Another example is Cs2InP2S7, with a gap of 3.24 eV. SiP is a semiconductor with a gap of approximately 1.71 eV. Another example is Cu2PHO5, with a gap of 3.2 eV. How wide is the gap in FeSi4P4? It's around 1.18 eV.